Table 5. Band gap of some solids
Material	$E_g$ (eV)
Nb2PdS5	0
CsNbWO6	3.5
CrNbO4	2.39
DyNbO4	4.93
HfNb	0
NbCu3Se4	2.14